B (R-3m, polycrystal, 97% dense, load 9.8 N) | measured | Vickers hardness 27 GPa